CrTa3S6 has a band gap of 0 eV. It is a metal. KThCuS3 is a semiconductor. Its band gap is about 2.95 eV. For CoNb3S6, the band gap is zero. KB3P2S10 exhibits a band gap of 3.49 eV. The valence and conduction bands of CuY3GeS7 are separated by around 2.12 eV. Thallium bismuth disulfide has a 0.4 eV band gap. How wide is the band gap in copper iron sulfide? It's 0.53 eV. BaSF is a semiconductor. Its band gap is around 2.7 eV. Cu0.635Ga0.62Ge0.375S2 has a band gap of 2.29 eV. Y6Si2.5S14 is a semiconductor with a band gap of around 2.4 eV.